The conduction band of SrCd2P2 lies approximately 1.29 eV above its valence band. As0.41P0.59 is a narrow-gap material. Its energy gap is 0.19 eV. TlErP2Se6's energy gap is 2.13 eV. It takes about 2.75 eV to lift an electron across the energy gap of Li3AlP2.